Table 8. Band gap of some solids
Material	$E_g$ (eV)
BaSrZnWO6	3.5
ZnSc2S2.8Se1.2	1.83